Values from experiment

[experimental] AgSb2F12 (P-1): highest zone-centre phonon = 718 cm⁻¹
[experimental] CuAg(SO4)2 (P21/c, powder): highest zone-centre phonon = 1200 cm⁻¹